BaTiO3 is known to have a band gap of 3.22 eV. Another example is PrO2, with a band gap of 2.0 eV. Li2MgGeO4 is known to have a band gap of about 5.47 eV. The accepted value for the band gap of Gd2SiO5 is 5.95 eV.